The band gap is 0 eV for PbSb and 2.86 eV for CsPbBr0.3Cl2.7.